What is the band gap of KBe2BO3F2? It is approximately 8.43 eV. Eg(yttrium sesquioxide (Y2O3)) = 5.6 eV. How wide is the band gap in Na3BiO4? It's around 2.61 eV. For K6Sb12O18(SbS3)2, the band gap is around 2.25 eV. Zirconium silicate (ZrSiO4) has a 6.5 eV band gap. Take the band gap of vanadium(IV) oxide (VO2) to be 0.65 eV.